What is the bandgap of Cs2SnS14? It is about 2.44 eV.

Nb2PdS5 is metallic, so its bandgap is 0 eV.

CaS (Eg = 4.4 eV) is a wide-gap material.

The bandgap of NaZrCuS3 is 1.4 eV.

Mn0.5Cd0.5S and LaOCuS have bandgaps of 2.24 and 3.1 eV, respectively.